Experimental results

| composition | unit cell, measured |
|---|---|
| FeNiMo3O8 (P63mc, powder, 295 K) | a = 5.766 Å, c = 9.909 Å |
| Na2Ni2B12O21 (C2/c) | 9.78 Å³ per atom |
| Bi3SbO7 (P-1, powder, 295 K) | a = 6.604 Å, b = 7.015 Å, c = 7.605 Å |
| Co3SnInSSe (R-3m, shandite-type, hexagonal setting) | a = 5.352 Å, c = 13.635 Å |
| Y1.8165La0.1835Ti2O7 (Fd-3m, 298 K) | a = 10.123 Å |
| PrHSe (P63/mmc) | a = 4.022 Å |
| AgHgSI (Pmma) | a = 10.159 Å, b = 4.648 Å, c = 9.849 Å, 29.06 Å³ per atom |
| Sb2O3 (Fd-3m) | a = 11.152 Å, 17.34 Å³ per atom |
| ZnC2O6N8H10S2 (C2/c, 100 K) | 9.92 Å³ per atom |
| C10H9NO (P21, 293 K) | 10.08 Å³ per atom |
| SrAl2B2O7 (R32) | a = 4.904 Å, c = 23.935 Å, 13.84 Å³ per atom |
| LiAuF6 (R-3) | a = 4.995 Å, c = 13.704 Å |
| CrTaO4 (P42/mnm) | a = 4.644 Å |
| Mn2GeO4 (Pbam) | a = 5.257 Å, b = 9.27 Å, c = 2.951 Å |
| Li3Bi (Fm-3m, powder) | a = 6.706 Å |
| Gd0.9Bi0.1FeO3 (Pnma) | c = 5.349 Å |
| Ga5Pd (I4/mcm) | a = 6.448 Å, c = 10.003 Å, 17.33 Å³ per atom |
| Gd2CuO4 (I4/mmm) | a = 3.89 Å, c = 11.8 Å, 12.75 Å³ per atom |
| UPt3 (P63/mmc, hexagonal MgCd3-type) | a = 5.764 Å, c = 4.899 Å |
| K2Na2Eu4Nb2O13 (C2/c, 294 K) | 14.85 Å³ per atom |
| SiO2 (P3221) | a = 4.765 Å, c = 5.296 Å, 11.57 Å³ per atom |
| CuO (C2/c) | 10.11 Å³ per atom |
| ZnSnAs2 (F-43m) | a = 5.851 Å |
| GdPtMg (P-62m, powder) | a = 7.375 Å, c = 4.083 Å |
| Ti2InN (P63/mmc, powder) | a = 3.074 Å, c = 13.975 Å |
| Na10EuSn12 (I-43m) | a = 11.219 Å, 30.70 Å³ per atom |
| NaPb3 (Pm-3m) | a = 4.888 Å |
| ReCl4 (P2/c) | a = 6.362 Å, b = 6.273 Å, c = 12.165 Å |
| CeFe4P12 (Im-3, filled skutterudite, cubic, 150 K) | a = 7.786 Å |
| C5H8P6O4N6Cl8 (P-1, 120 K) | 15.34 Å³ per atom |
| Cu3V2O8 (P21/c, powder) | a = 6.253 Å, b = 8.002 Å, c = 6.377 Å |
| C9H7BrCl3N3 (P21, 293 K) | 13.34 Å³ per atom |